Values from experiment

## Be (P63/mmc, 293 K)
Measured results
linear thermal expansion coefficient: 11 10⁻⁶/K

## Ca4ErB3O10 (Cm, along c, 298 to 773 K)
Measured results
linear thermal expansion coefficient: 9.8 10⁻⁶/K

## TaB2 (P6/mmm, polycrystal, along c, 298 to 1023 K)
Measured results
linear thermal expansion coefficient: 7.1 10⁻⁶/K

## NaAlSi2O6 (C2/c, along a, 297 to 1073 K)
Measured results
linear thermal expansion coefficient: 8.5 10⁻⁶/K